For Ba₂ZnTeO₆, E_g = 3.52 eV. BaBrF has a 8.3 eV band gap.